Laboratory data

Task: give the experimental result for C26H12Br4FeO2S12 (C2/c, 296 K).
Answer: unit cell 15.5 Å³ per atom

Task: give the experimental result for NbCrN (P4/nmm).
Answer: unit cell a = 3.04 Å, c = 7.39 Å, 11.4 Å³ per atom